Cr3Ru (Im-3m) | experimental | unit cell a = 2.937 Å
Rb2TiCu2S4 (P42/mcm, 153 K) | experimental | unit cell a = 5.605 Å, c = 13.154 Å, 22.95 Å³ per atom
CdGa2S4 (I-4, powder, defect chalcopyrite, 300 K) | experimental | unit cell a = 5.536 Å, c = 10.16 Å
TiFe (Pm-3m, powder, 295 K) | experimental | unit cell a = 2.978 Å
C32H34N2O2S2 (P-1, 173 K) | experimental | unit cell a = 5.055 Å, b = 8.317 Å, c = 16.473 Å
Li2MgGeSe4 (Pmn21, orthorhombic diamond-like, 153 K) | experimental | unit cell a = 8.296 Å, b = 7.007 Å, c = 6.612 Å
Er2CoSi2 (C2/m) | experimental | unit cell a = 10.285 Å, b = 4.114 Å, c = 9.884 Å
C6H11N2O5 (P-1, 200 K) | experimental | unit cell 8.86 Å³ per atom
InH14C4N2F5 (Ibam, 150 K) | experimental | unit cell a = 9.324 Å, b = 11.391 Å, c = 8.401 Å, 8.58 Å³ per atom
Ce2Al15Ru3 (P63/mcm, 293 K) | experimental | unit cell a = 13.122 Å, c = 9.096 Å, 16.96 Å³ per atom
Cs4Mg3F10 (Cmce, 293 K) | experimental | unit cell a = 6.143 Å, b = 14.576 Å, c = 13.65 Å, 17.97 Å³ per atom
YTaO4 (C2/c, powder) | experimental | unit cell b = 10.931 Å